Nb3O7F has a band gap of about 3.39 eV.

Nb2SC has no band gap: it is a metal.

What is the band gap of Nb3S4? It has none, as it is a metal.

Niobium(V) iodide and gadolinium niobate (GdNbO4) have band gaps of 1.0 and 4.93 eV, respectively.

Nb2CCl2 is metallic, so its band gap is 0 eV.

BBN (Eg = 3.3 eV) is a wide-gap material.

Going from LiBi4Nb3O14 to CsLa2Ti2NbO10, the band gap rises from 3.0 eV to 3.85 eV.

The band gap of strontium metaniobate (SrNb2O6) is about 4.18 eV.